[experimental] CrNiO4 (Cmcm, powder, 4.2 K): Apparent ordered spin S per Co atom (moment is about 2S Bohr magnetons) in antiferromagnetic CoCrO4, the end member with all Ni replaced by Co (x = 1), at 4.2 K; larger than S = 0.64 per Ni atom in NiCrO4 in the same study: value = 1.2 spin S (dimensionless)